Experimental results

| formula | unit cell, experimental |
|---|---|
| C10H14MgN4O8 (P-1, 293 K) | 9.69 Å³ per atom |
| BH10C6NO3 (P21/c, 100 K) | 9.06 Å³ per atom |
| GdSn2 (Cmcm, 200 K) | a = 4.423 Å, b = 16.498 Å, c = 4.327 Å |
| Bi4S3 (R-3m) | a = 4.15 Å, c = 39.19 Å, 27.83 Å³ per atom |
| Zr3NiO1.17 (Cmcm) | a = 3.333 Å, b = 10.969 Å, c = 8.769 Å |
| Fe2CuH4O2F8 (C2/c) | 10.84 Å³ per atom |
| ScAlAg2 (Fm-3m) | a = 6.564 Å, 17.68 Å³ per atom |
| Ba3Si6(NO6)2 (P-3) | a = 7.505 Å, c = 6.47 Å |